For CdGa₄Sb₄Te, the forbidden gap is 0.8 eV. E_g(GaFeO₃) = 2.7 eV.